The energy gap is 0.66 eV for Fe2SiSe4, 0.43 eV for Fe0.17ZrSe2, 0.55 eV for PbFe2Te4 and 3.4 eV for BaZr0.96Fe0.04O3.